Laboratory data

formula, source, resistivity [μΩ cm]
"PdTe2 (P-3m1, CdI2-type, in the basal plane, 300 K)", measured, 70
"CeAgAl3 (Cmcm, orthorhombic PbSbO2Cl type, along b, 295 K)", measured, 30.1
"In (I4/mmm, polycrystal, 273 K)", measured, 8
"Mo0.12Ta0.88 (Im-3m, 273 K)", measured, 19.9
"SrCr2As2 (I4/mmm, in the basal plane, 300 K)", measured, 48
"LuGeAu (P63mc, polycrystal, 300 K)", measured, 90
"CaAgBi (P63mc, in the basal plane, 300 K)", measured, 33.6
"DyP (Fm-3m, film, 295 K)", measured, 60
"Zn (P63/mmc, in the basal plane, 273 K)", measured, 5.386
"URhIn5 (P4/mmm, along c, 295 K)", measured, 170
"PrPt3Si (P4mm, polycrystal, 295 K)", measured, 57.7
"V2AlC (P63/mmc, polycrystal, 295 K)", measured, 80
"SrVO3 (Pm-3m, film, 60 nm, perovskite, 295 K)", measured, 25
"Pd2Si (P-62m, film, 295 K)", measured, 21
"NiGe (Pnma, film, 73 nm, 295 K)", measured, 13.5
"Cr (Im-3m, polycrystal, 293 K)", measured, 12.5
"Pa (I4/mmm, polycrystal, 273 K)", measured, 17.7
"CaKFe3.708Co0.292As4 (P4/mmm, doped, 1144-type layered iron arsenide, in the basal plane, 300 K)", measured, 415
"Ba2YCu3O7 (Pmmm, in the basal plane, 300 K)", measured, 165
"TiSi (Pnma, 300 K)", measured, 60
"EuNiGe3 (I4mm, polycrystal, 265 K)", measured, 44.3
"NbAs (I41md, polycrystal, 300 K)", measured, 281
"Ru (P63/mmc, 295 K)", measured, 7.8
"Dy (P63/mmc, along c, 295 K)", measured, 76.6